How wide is the bandgap in barium orthoplumbate (Ba2PbO4)? It's about 1.7 eV. UPb3 is a metal (E_g = 0 eV).